- AlNi3 (Pm-3m, 298 K): Elastic strain along [001] per unit uniaxial stress along [001] in Ni3Al at 25 degC (compliance s11; tension positive, so the crystal lengthens along the load), uncertainty 0.15e-12 m2/N: value (measured) 9.27 1e-12 m2/N